Some typical values of the band-gap energy are 0 eV for KCu4S2Te, 3.4 eV for copper(I) chloride (CuCl), 1.96 eV for BaGdCuSe3 and 1.45 eV for CuSe2Cl.